The bandgap is 3.25 eV for tellurium trioxide (TeO3) and 2.64 eV for EuC4O4.